LaCuGa₃ is a metallic conductor, and has no band gap.

The band gap of LiLa₃GeS₇ is around 3.02 eV.

LaCu₅ has a band gap of 0 eV. It is a metal.

La₃Pd₄Ge₄ is a metal, with no band gap.

What is the band gap of Co₄La₃Sn₁₃? It has none, as it is a metal.

LaCoGe₃ is metallic, so its band gap is 0 eV.

What is the band gap of LaCu₂Si₂? It has none, as it is a metal.

The band gap in La0.92Bi1.08S3 amounts to around 0.98 eV.

La₄Sb₃ is a metal ($E_g$ = 0 eV).

Ge₂Ir₂La is metallic, so its band gap is 0 eV.